Forbidden gap
- Sr2Sb2S3O2: 2.44 eV
- SrAl2O4: 6.5 eV
- SrHfO3: 6.1 eV
- SrZnSiSe4: 1.93 eV
- SrCdGeSe4: 1.9 eV
- Sr2CuO3: 1.5 eV